{"formula": "TmPt3 (Pm-3m, powder)", "source": "measured", "formation enthalpy [kJ/mol]": -364}
{"formula": "CuSO4 (Pnma, powder, 298.15 K)", "source": "measured", "formation enthalpy [kJ/mol]": -771}
{"formula": "Y3Al2 (P42/mnm)", "source": "measured", "formation enthalpy [kJ/mol]": -234}
{"formula": "TiNi (Pm-3m)", "source": "measured", "formation enthalpy [kJ/mol]": -62}
{"formula": "CsBr3 (Pnma, 298.15 K)", "source": "measured", "formation enthalpy [kJ/mol]": -433}
{"formula": "CaGa2 (P63/mmc, give or take 0.05, at 298 K, by liquid-gallium solution calorimetry)", "source": "measured", "formation enthalpy [kJ/mol]": -116}
{"formula": "NiSb (P63/mmc, give or take 0.019, at 298 K, by direct synthesis calorimetry)", "source": "measured", "formation enthalpy [kJ/mol]": -71}
{"formula": "SeO2 (P42/mbc, 298 K)", "source": "measured", "formation enthalpy [kJ/mol]": -225}
{"formula": "GdTe3 (Cmcm, 298 K)", "source": "measured", "formation enthalpy [kJ/mol]": -386}
{"formula": "MnAl6 (Cmcm)", "source": "measured", "formation enthalpy [kJ/mol]": -87}
{"formula": "Eu2O3 (C2/m, powder, 298.15 K)", "source": "measured", "formation enthalpy [kJ/mol]": -1650}
{"formula": "YRh2 (Fd-3m, powder)", "source": "measured", "formation enthalpy [kJ/mol]": -196}
{"formula": "LiH (Fm-3m, powder, 298.15 K)", "source": "measured", "formation enthalpy [kJ/mol]": -91}
{"formula": "NiBr2 (R-3m, 298.15 K)", "source": "measured", "formation enthalpy [kJ/mol]": -212}
{"formula": "TlIO3 (R3m, 298.15 K)", "source": "measured", "formation enthalpy [kJ/mol]": -267}
{"formula": "InAs (F-43m, 298 K)", "source": "measured", "formation enthalpy [kJ/mol]": -60}